In₄Se₃'s forbidden gap is around 0.65 eV.

CsInTe₂ has a forbidden gap of around 2.16 eV.

In₂O₃ is a semiconductor with a forbidden gap of 2.8 eV.

Al0.44In0.56P is known to have a forbidden gap of 2.33 eV.

$E_g$(HgIn₂Te₄) = 0.86 eV.

The accepted value for the forbidden gap of NdInO₃ is about 4.13 eV.